Some typical values of the band gap are 2.7 eV for Sr2CaMoO6, 1.3 eV for SrP2, 3.9 eV for Sr2YNbO6, 4.6 eV for Sr2SnO4, 7.21 eV for Sr2Mg(BO3)2, 3.73 eV for SrGe2O3S2, 1.94 eV for SrNdCuS3, 2.44 eV for Sr2Sb2S3O2, 0.22 eV for SrPd3O4 and 3.61 eV for Sr18Ge9O5S31.